| Crystal | $E_g$ (eV) |
|---|---|
| YPtSb | 0.16 |
| BaSbPt | 0 |